Reported measurements

MgCr2O4 (I41/amd, powder, 5.7 K) was studied experimentally, and its unit cell equals a = 5.89 Å, c = 8.32 Å.
Cu(ReO4)2 (C2/m, 295 K) was studied experimentally, and its unit cell equals a = 10.18 Å.
As measured, Sr2Cu3O5 (Cmmm, powder, 290 K) is found to have a unit cell of a = 3.93 Å.
Ta4Ti3Cr (Im-3m) was studied experimentally, and its unit cell equals a = 3.25 Å.
As measured, AlH4C4Br3N2 (C2/c, 123 K) is found to have a unit cell of 15.4 Å³ per atom.
BaNd2CoO5 (Immm) was studied experimentally, and its unit cell equals a = 3.81 Å, b = 5.96 Å, c = 11.8 Å, 14.9 Å³ per atom.
IrO2 (P42/mnm, film) was studied experimentally, and its unit cell equals a = 4.48 Å, c = 3.13 Å.
As measured, Pd0.74Ir0.26 (Fm-3m, nanostructure) is found to have a unit cell of a = 3.89 Å.
As measured, Ba0.8Ca0.2TiO3 (P4mm, ceramic, tetragonal perovskite, 300 K) is found to have a unit cell of a = 3.98 Å, c = 4.03 Å.
As measured, LuF3 (Pnma, powder, 295 K) is found to have a unit cell of a = 6.15 Å, b = 6.76 Å, c = 4.47 Å.
As measured, BaNdFe2O5 (P4/mmm) is found to have a unit cell of a = 3.96 Å, c = 7.64 Å, 13.3 Å³ per atom.
As measured, CaSiO3 (P21/c) is found to have a unit cell of 13.2 Å³ per atom.
Ca4.5Bi0.5Ir3O12 (P-62m) was studied experimentally, and its unit cell equals a = 9.45 Å, c = 3.21 Å.
RuSi (P213, powder) was studied experimentally, and its unit cell equals a = 4.7 Å.
SrAu2O4 (I41/a, powder) was studied experimentally, and its unit cell equals a = 6.18 Å, c = 10.17 Å.
C9H6NO (P-1) was studied experimentally, and its unit cell equals 9.8 Å³ per atom.
HgSO4 (Pmn21) was studied experimentally, and its unit cell equals a = 6.57 Å, b = 4.78 Å, c = 4.81 Å, 12.6 Å³ per atom.
LiMnSe2 (P3m1) was studied experimentally, and its unit cell equals a = 4.19 Å, c = 6.62 Å.
As measured, BaFe2As1.26P0.74 (I4/mmm, 300 K) is found to have a unit cell of a = 3.92 Å, c = 12.8 Å.
Ho2CuB4O10 (P21/c) was studied experimentally, and its unit cell equals 9.1 Å³ per atom.
DyNiSi (Pnma, powder) was studied experimentally, and its unit cell equals a = 6.86 Å, b = 4.16 Å, c = 7.17 Å.
As measured, KCeS2 (R-3m, powder, delafossite, rhombohedral, hexagonal setting, 0.072 K) is found to have a unit cell of a = 4.22 Å, c = 21.84 Å.
Ru0.92Ir0.08Se2 (Pa-3, 300 K) was studied experimentally, and its unit cell equals a = 5.94 Å.
As measured, NiO (Fm-3m, rock-salt) is found to have a unit cell of a = 4.18 Å.